It takes around 1.47 eV to lift an electron across the band gap of GaCuO₂ (Pna21). CsCuS₆ possesses a band gap of 2.2 eV. For Ti0.995Cu0.005O2, $E_g$ = 3.17 eV. Cu0.7Zn0.3 is a metal, with no band gap. The accepted value for the band gap of InCuSeS is about 1.2 eV. Cu0.68Ga0.64Ge0.35S2 is characterized by a band gap of approximately 2.3 eV.